The conduction band of Na₃VS₄ lies 2.1 eV above its valence band.

VB has a band gap of 0 eV. It is a metal.

Take the band gap of Cu₃V₂O₈ to be around 2.0 eV.

Consider Mg₃(VO₄)₂, which has a band gap of about 3.85 eV.

How wide is the band gap in V₂PO₅? It's 0.48 eV.

V₃Al is a metal, with no band gap.

V₂Zn₃O₈ is a semiconductor whose band gap is approximately 2.96 eV.

BiZn₂VO₆ is a semiconductor. Its band gap is 2.4 eV.

VOCl is a semiconductor. Its band gap is 2.0 eV.

The accepted value for the band gap of Lu0.5Tm0.5VO4 is about 3.66 eV.